Experimental results

## UFe2Si2 (I4/mmm)
Experimental results
unit cell: a = 3.945 Å

## Li2AgPb (F-43m)
Experimental results
unit cell: a = 6.678 Å, 18.61 Å³ per atom

## H5C6NO3 (P21/c, 90 K)
Experimental results
unit cell: 9.50 Å³ per atom

## Cu (Fm-3m)
Experimental results
unit cell: a = 3.615 Å, 11.81 Å³ per atom

## LiSi6Ni6 (P6/mmm)
Experimental results
unit cell: a = 8.461 Å, c = 7.566 Å, 12.03 Å³ per atom

## CaCN2 (R-3m)
Experimental results
unit cell: a = 3.687 Å, c = 14.888 Å, 14.60 Å³ per atom

## VNiH14O8F4 (P-1, 100 K)
Experimental results
unit cell: 8.59 Å³ per atom

## SrZn2Sb2 (P-3m1)
Experimental results
unit cell: a = 4.5 Å, c = 7.716 Å, 27.06 Å³ per atom

## Ba2Fe6O11 (Pnnm)
Experimental results
unit cell: a = 5.181 Å, b = 23.024 Å, c = 8.9 Å, 13.97 Å³ per atom

## CsS (Immm)
Experimental results
unit cell: a = 5.232 Å, b = 6.992 Å, c = 9.615 Å, 43.97 Å³ per atom

## TbBi2ClO4 (P4/mmm)
Experimental results
unit cell: a = 3.863 Å, c = 8.914 Å, 16.63 Å³ per atom

## CaNiN (P42/mmc, powder)
Experimental results
unit cell: a = 3.581 Å, c = 7.01 Å

## InPH2O5 (P-1)
Experimental results
unit cell: a = 5.434 Å, c = 6.545 Å

## NiH4CPO4 (P21/c, 293 K)
Experimental results
unit cell: 9.03 Å³ per atom

## Ca2SiO4 (P21/c)
Experimental results
unit cell: 12.37 Å³ per atom

## Cs2UBr4O2 (P21/c, 100 K)
Experimental results
unit cell: 33.03 Å³ per atom